The band gap in MgSiN2 amounts to 5.6 eV. The conduction band of Mg2PN3 lies around 5.0 eV above its valence band. The band gap of Mg3N2 is 2.8 eV. MgTi(NiSb)2 has a band gap of around 0.22 eV. For MgAl, the band gap is zero. Another example is Cu2MgSnS4, with a band gap of 1.6 eV. The conduction band of Mg2Ge0.8Si0.2 lies 0.71 eV above its valence band. LiMgN is a wide-gap material whose band gap is 3.3 eV. LiMgP is a semiconductor. Its band gap is 2.43 eV. $E_g$(Li0.02Mg0.99Zr0.99N2) = 2.0 eV.